Reported measurements

- Hf3Ge2 (P4/mbm, polycrystal, 873 K): Solubility limit of Al in Hf3Ge2 at 600 °C, as a substitutional solid solution (Al in place of Ge), in atomic percent of all atoms; 2.5 at.% is about one Ge atom in 16. A phase-diagram limit, not a measured energy: value (measured) 2.5 at.% Al